$E_g$(CuCrO2) = 3.2 eV.

The valence and conduction bands of Ti0.995Cu0.005O2 are separated by about 3.17 eV.

Cu2Sb is a metal, with no gap.

BaCu13 is a metallic conductor, and has no gap.

With a gap of 2.23 eV, LiCu3TiS4 is a semiconductor.

CuGa0.95In0.05S2 is characterized by a gap of 2.41 eV.